Reported measurements

formula	standard entropy (lab-measured) [J/(mol K)]
CuCl2 (C2/m, 298.15 K)	108.1